Table 7. Band gap of some solids
Material	E_g (eV)
SrCl2	7.5
Sr2Cu(ClO)2	2.0
Nd3WO6Cl3	3.66
Cs2UCl6	3.17
LiCl	9.4
Cs4MnSb2Cl12	2.98
Rb2TeCl6	2.38
TlCl	3.2
CsPbBr2.7Cl0.3	2.36
Ag6PS5Cl	2.01